Measured properties

formula & method & optical gap [eV] \\
\hline
C46H32 (Pna21, film, UV-vis absorption onset) & experiment & 2.0 \\